formula	value (lab-measured) [mJ/(mol K^4)]
LaSiNi (I41md, polycrystal): Phonon T^3 coefficient (beta) of the low-temperature heat capacity, per mole of formula units, with all Ni replaced by Pt (LaPtSi, x = 1); unsubstituted LaNiSi gave 0.273(63) mJ/(mol K^4) in the same study. A larger beta means a lower Debye temperature	0.392